The band gap is 0.31 eV for Dy₄Ti(SeO)₄, 0.6 eV for AgBiSe₂, 2.19 eV for Tl₂In₂SeS₃ and 1.85 eV for KHgSbSe₃.